tantalum ditelluride (TaTe₂)
Band gap: 0 eV

Zn₃Pb₃TeV₂O₁₄
Band gap: 3.68 eV

RuSb₂Te
Band gap: 1.2 eV

PbTb₂Te₄
Band gap: 0.49 eV

tellurium(IV) oxide
Band gap: 3.8 eV

Cd0.95Mn0.05Te
Band gap: 1.66 eV